Experimental results

In the laboratory, Cu2GeO4 (I41/amd, roughly, at 2 K, by neutron diffraction, on a powder, for Cu) shows an ordered moment of 0.89 μB.
According to lab measurements, VZn2P2O9 (I4cm, powder, for V, 1.5 K) has an ordered moment of 0.66 μB.
In the laboratory, InMnO3 (P63cm, powder, hexagonal manganite, for Mn, 1.5 K) shows an ordered moment of 3.2 μB.
According to lab measurements, TbFe2Al10 (Cmcm, powder, for Tb, 1.5 K) has an ordered moment of 8.3 μB.